As0.97Sb0.03 (Pmn21, doped, orthorhombic Pnm2_1 arsenic, Pnm2_1 setting) | measured | unit cell a = 3.629 Å, b = 10.119 Å, c = 10.315 Å
Cs2Hg3Ge2S8 (P-1) | measured | unit cell b = 7.808 Å
AlRe2 (I4/mmm, powder) | measured | unit cell a = 2.98 Å, c = 9.58 Å
NaCaCo2F7 (Fd-3m, 300 K) | measured | unit cell a = 10.406 Å